Reported measurements

composition	value (measured) [GPa]
BaMg(CO3)2 (R-3c, 295 K): Hydrostatic pressure at which the trigonal alpha phase changes reversibly to the monoclinic gamma phase at room temperature, seen as a splitting of Raman modes between 2.2 and 2.6 GPa; uncertainty 0.2 GPa	2.4
Sr(AlSi)2 (P-3m1, powder, 300 K): Highest pressure reached in room-temperature compression, up to which SrAl2Si2 keeps its trigonal P-3m1 structure with no transition to the tetragonal I4/mmm phase (a lower bound on the room-temperature transition pressure, not a transition)	14
GaAgSe2 (I-42d): Approximate pressure of the continuous structural transition of AgGaSe2 from chalcopyrite to a slightly distorted, apparently monoclinic phase, preceded by softening of the transverse acoustic phonons	2.6
Fe (Im-3m, 300 K): Shear modulus (Voigt average of measured single-crystal constants) of iron after the change from bcc to hcp (epsilon), under 33 GPa of pressure at 300 K; the value for the hcp phase itself, not a difference	186
AgBr (Fm-3m): Pressure at which rocksalt AgBr transforms on compression to the monoclinic KOH-type structure (uncertainty 0.4 GPa)	7.9
P3N5 (Imm2, powder, 295 K): Zero-pressure bulk modulus K0 of gamma-P3N5, from the fall of cell volume under pressure at room temperature (equation-of-state fit with K0' fixed at 4)	130.27
AgBr (Fm-3m, powder): Pressure at which rocksalt AgBr transforms on compression at room temperature to its first high-pressure phase (taken as CsCl type in early work; later diffraction found it to be KOH-type, P21/m); rocksalt is the stable phase below it	8.3
MgF2 (P42/mnm, 300 K): Pressure at which rutile-type MgF2 changes to the CaCl2-type (Pnnm) phase on compression at 300 K, from the appearance of the Ag soft Raman mode	9.9
YGa (Cmcm): Applied pressure (all-round compression, not uniaxial stress) at which orthorhombic CrB-type YGa begins a reversible transition to a tetragonal structure; approximate, and both phases coexist up to about 33 GPa	8.8
SiO2 (P41212, cristobalite-II to cristobalite X-I, 300 K): cristobalite-II to X-I on compression, first order	11
YS (Fm-3m, powder): Pressure up to which the rock-salt structure was seen to persist on compression; no transition was found, so this is the highest pressure reached and only a lower bound on any transition pressure	23
CoSO4(H2O) (C2/c, monoclinic kieserite type (alpha)): monoclinic C2/c alpha to triclinic beta, second order	2.4
Mg2SiO4 (Imma, powder): Pressure at which the effective line width of the infrared Si-O stretching bands near 900 cm-1 turns from rising to falling on compression, a reversible change that the authors read as a probable orthorhombic-to-monoclinic transition	10
TiSi2 (Fddd, powder, 295 K): Bulk modulus B0 of C54 TiSi2 from a Birch-Murnaghan fit to the cell volume under compression up to about 52 GPa at room temperature (positive: the volume falls as pressure rises)	155
Zr (P63/mmc, polycrystal): Resistance of the cell volume of cold-rolled hcp Zr to hydrostatic pressure, -V dP/dV at zero pressure (bulk modulus; positive: the cell shrinks), from a third-order Birch-Murnaghan fit with V0 = 46.652 A^3 and pressure derivative 2.03	100.26
YbCu2Si2 (I4/mmm): onset of ferromagnetic order under pressure	8
Si2Ni (Fm-3m): Pressure near which the X-ray diffraction lines of NiSi2 broaden rapidly and above which structural disorder grows quickly on compression (an earlier rapid broadening occurs near 0.5 GPa); long-range order is lost gradually and irreversibly up to 42 GPa	12
C (Fd-3m): Interlayer shear constant C44 of carbon as hexagonal graphite (layered sp2, P63/mmc) instead of cubic diamond, at room temperature. This is graphite's own value, not a difference	4.95
Fe(SbS2)2 (Pnma): Axial modulus K0 for shortening of the 14.17 A axis, the softest (b in Pnam, c in standard Pnma), under hydrostatic pressure, 0 to 8.05 GPa; volume-like Birch-Murnaghan convention, so linear compressibility is 1/(3 K0); K' = 6.32	22.1
BN (R3m): Elastic constant C12 of BN in the P63/mmc structure (hBN, AA' stacking) at room temperature; the value of that phase itself, not a difference from R3m	169
CeRu2Ge2 (I4/mmm): critical pressure suppressing long-range magnetic order	7
SrFeO2 (P4/mmm, powder, infinite-layer tetragonal, 300 K): AFM to FM transition at 300 K	35
Cs2SnCl6 (Fm-3m): Pressure up to which Cs2SnCl6 is reported to keep its cubic structure on compression from ambient pressure (no phase transition seen, so a lower bound on the cubic phase's range and not a transition pressure)	20
Fe1.05Te (P4/nmm, tetragonal to collapsed tetragonal, 300 K): T to cT lattice collapse	4
Bi2Se3 (C2/m, powder): Pressure at which monoclinic C2/m beta-Bi2Se3 begins to form from rhombohedral R-3m Bi2Se3 on compression at room temperature (the two phases coexist up to at least 12 GPa)	9.7
Fe (Im-3m): Midpoint of the measured onset pressures of the bcc-to-hcp transformation of iron on loading (13.3 GPa) and the hcp-to-bcc one on unloading (8.1 GPa), an experimental estimate of the bcc-hcp equilibrium pressure (uncertainty 0.8 GPa)	10.7
SrSe (Fm-3m): Pressure at which compressed SrSe transforms from the rock-salt (B1) to the CsCl (B2) structure	14
Mn3(SiTe3)2 (P-31c, powder): Approximate pressure up to which Mn3Si2Te6 keeps its trigonal P-31c structure on compression, with c shrinking faster than a; above it the structure transforms, probably to monoclinic C2/c	14
C10H22 (P-1, 295 K): Pressure at which liquid n-decane freezes at room temperature, that is, the hydrostatic pressure that raises the crystal's melting point to room temperature	0.3
MgGeO3 (C2/c, powder): Approximate pressure above which the ilmenite structure replaces C2/c clinopyroxene as the stable phase of MgGeO3 at high temperature (about 1000 K and above); not a room-temperature transition pressure	4
TaSe2 (P-3m1): Applied pressure above which trigonal 1T-TaSe2 transforms to a monoclinic C2/m structure on compression (high-pressure experiment, not in-plane biaxial strain)	19
La (P63/mmc): Approximate pressure at which compressed La undergoes its first-order transition from the dhcp to the fcc structure, seen as a discontinuous rise in the superconducting transition temperature	2.2